Ytterbium(II) sulfide (YbS) possesses a band gap of around 1.0 eV.

The band gap of Os₂Y is 0 eV, as it is metallic.

With a band gap of 2.26 eV, MgY₆Si₂S₁₄ is a semiconductor.

For yttrium aluminum borate, $E_g$ = 7.5 eV.